AgRhO2
Band gap: 1.7 eV

BiGaTeO6
Band gap: 3.49 eV